Energy gap
- CdCNi3: 0 eV
- Y2Ni7: 0 eV
- CeNi2B2C: 0 eV
- Ni3S2: 0 eV
- Li0.016Ni0.984O: 3.85 eV
- TlNi2Se2: 0 eV
- NiGa2S4: 1.5 eV
- EuNiGe3: 0 eV
- NiCr2O4: 1.8 eV
- NiAl: 0 eV